- LaCuO3 (R-3c, film, 295 K): Room-temperature Hall hole mobility of a metallic pseudocubic (110) LaCuO3 film under +0.8% biaxial in-plane epitaxial strain (positive is tensile; not uniaxial along [0001]), against 34 cm2/(V s) at -1.3%. Oxygen vacancy content may also differ between the films: value (lab-measured) 5 cm2/(V s)